Cu2.06Zn1.02Ge0.57Si0.41Se4 possesses a bandgap of approximately 1.54 eV.

ZnYb2S4 is a semiconductor with a bandgap of 2.5 eV.

Zinc ferrite has a bandgap of approximately 1.9 eV.

The bandgap of ZnS0.7O0.3 is 3.1 eV.

Li2ZnSiS4's bandgap is around 3.9 eV.

What is the bandgap of PrZnAsO? It is 1.9 eV.